GdScS3 possesses a band gap of 2.1 eV. GdBi2ClO4 is known to have a band gap of approximately 2.34 eV. For gadolinium monotelluride, the band gap is zero. For GdMo6S8, the band gap is zero.